YbCdSn
Bandgap: 0 eV

CdGa4Sb4Te
Bandgap: 0.8 eV

Zn5CdSe6
Bandgap: 2.43 eV

Pb0.9Cd0.1I2
Bandgap: 2.4 eV